| Compound | $E_g$ (eV) |
|---|---|
| CdHgC₄(SN)₄ | 3.27 |
| Ca₅As₂(NH)₂ | 2.01 |